AgAl0.2Ga0.8O2
Bandgap: 2.31 eV

Al0.4Ga0.6Sb
Bandgap: 1.16 eV

LiGaTe2
Bandgap: 2.31 eV

Mn3Ga
Bandgap: 0 eV